SrCrO4 (Eg = 2.44 eV) is a semiconductor. CuCrSnSe4 is known to have a bandgap of around 0.5 eV. The bandgap is 2.63 eV in BaCrO4, against 2.39 eV in CrNbO4. For CrFeO3, the bandgap is 1.67 eV. CrAg(PS3)2 possesses a bandgap of approximately 1.32 eV.